CsPb2Cl0.93Br4.07 is characterized by a gap of 3.88 eV. For Cs2LiYCl6, E_g = 7.5 eV. The valence and conduction bands of CsEuCl3 are separated by around 2.91 eV. BiSCl is a semiconductor with a gap of 1.89 eV.